BiBr0.5I0.5 is characterized by a bandgap of around 0.1 eV.

For Cd2Hg2Br2S2, the bandgap is around 2.41 eV.

The bandgap in bismuth(III) oxybromide amounts to approximately 2.75 eV.

E_g(BiOBr0.625I0.375) = 1.84 eV.

Ba1.812H2.618Br and CsPb2Br5 have bandgaps of 3.1 and 3.4 eV, respectively.